Some typical values of the gap are 0 eV for AlPt and 6.19 eV for BaAl₂B₂O₇.